Band gap
- AgCNO: 4.0 eV
- silver(I) oxide: 1.2 eV
- AgMnO₂: 1.43 eV
- AgBi: 0 eV
- Ag₃SI (β): 1.11 eV
- AgI (wurtzite): 3.0 eV
- AgTe₃: 0 eV
- Cd₂GaAgS₄: 2.28 eV
- caesium silver antimony bromide (Cs₂AgSbBr₆): 1.64 eV
- AgSbO₃ (ilmenite): 2.4 eV